dimolybdenum nitride
Band gap: 0 eV

Dy2Mo2O7
Band gap: 0.17 eV